| Material | $E_g$ (eV) |
|---|---|
| Zn0.07Cd0.93S | 2.5 |
| ZnGa2GeN4 | 3.02 |